Task: give the experimental result for MgZnY0.06Fe3.94O8 (Fd-3m).
Answer: unit cell a = 8.435 Å

Task: give the experimental result for Li3AlAs2 (Cmce).
Answer: unit cell a = 11.894 Å, b = 12.15 Å, c = 6.005 Å

Q: What unit cell has been measured for In3Au10 (P63/m)?
A: a = 10.539 Å, c = 4.786 Å, 17.71 Å³ per atom.

Q: What unit cell has been measured for Ce0.85Zr0.15O2 (Fm-3m)?
A: a = 5.369 Å.